Measured properties

composition, source, Poisson's ratio
"Ti3SiC2 (P63/mmc, polycrystal)", measured, 0.2
TaC (Fm-3m), measured, 0.24
Ti4NbC4N (Fm-3m), measured, 0.19
"Li4Mg (Im-3m, 298 K)", measured, 0.36
LuPO4 (I41/amd), measured, 0.31
Au (Fm-3m), measured, 0.423
"NaCl (Fm-3m, 298.15 K)", measured, 0.243
"Al (Fm-3m, polycrystal, 295 K)", measured, 0.35
"BaTiO3 (P4mm, polycrystal)", measured, 0.31
"MnAlCu2 (Fm-3m, 300 K)", measured, 0.3
"Fe2O3 (R-3c, 298 K)", measured, 0.311
NaBr (Fm-3m), measured, 0.264